| Material | Band gap (eV) |
|---|---|
| CaZn₂N₂ | 1.9 |
| Zn0.07Ga0.93N0.93O0.07 | 2.89 |
| CsTaN₂ | 2.2 |
| MnZn(GeN₂)₂ | 2.6 |
| silicon nitride (Si₃N₄) | 5.05 |
| CaSiN₂ (orthorhombic) | 4.16 |
| yttrium mononitride (YN) | 1.5 |
| KTaN₂ | 2.5 |
| CoC₂(SN)₂ | 3.2 |
| Zn₂NBr | 3.28 |